lead monosulfide
Bandgap: 0.41 eV

KCu3S2
Bandgap: 1.46 eV

thallium(I) sulfide (Tl2S)
Bandgap: 1.2 eV

silver thiophosphate (Ag3PS4)
Bandgap: 2.43 eV